Li3Sb (hexagonal) has a 1.0 eV band gap. InSb is a narrow-gap material whose band gap is about 0.17 eV. The conduction band of KHgSb lies about 0.2 eV above its valence band. The accepted value for the band gap of Al0.2Ga0.8Sb is 0.94 eV.